Ni3B
Bandgap: 0 eV

NiWO4
Bandgap: 2.97 eV

Ni3Sn
Bandgap: 0 eV

NiTi
Bandgap: 0 eV